MnAs3H4S6N has a band gap of 2.08 eV. SrLaCuS3 exhibits a band gap of 1.86 eV. Pb0.975Na0.025Se0.5S0.25Te0.25 is characterized by a band gap of 0.28 eV. For Cu3YS3, the band gap is 1.78 eV. For Ag8GeS6, E_g = 1.39 eV. MnGa2S4 possesses a band gap of approximately 3.47 eV. The band gap in ZnS0.5Te0.5 amounts to 2.36 eV. How wide is the band gap in Tl3Bi3(PS4)4? It's 1.88 eV. The accepted value for the band gap of CuInS2 is about 1.53 eV. KSbP2S6 possesses a band gap of 2.9 eV.